Some typical values of the band gap are 1.95 eV for Li2TeS3, 6.4 eV for LiSi2N3, 0 eV for Li2SrMn2N2 and 2.2 eV for Li0.5Ag0.5GaSe2.